| Material | E_g (eV) |
|---|---|
| Ba2ZnS3 | 3.18 |
| Ba2AsSbSe5 | 1.43 |
| BaFMgBi | 0.9 |
| Ba1.764H2.529I | 3.1 |
| BaGa2SnSe6 | 1.95 |
| BaAl2B2O7 | 6.19 |
| BaAlGe | 0 |
| Ba2ThS6 | 2.46 |
| BaCu2Ge0.3Sn0.7Se4 | 1.57 |
| BaCuSF | 3.2 |